Lutetium dodecaboride (LuB12) is a metal, with no band gap. What is the band gap of lutetium mononitride (LuN)? It is 1.6 eV. Lu2O2Bi is metallic, so its band gap is 0 eV. LuCo2 is a metal (E_g = 0 eV).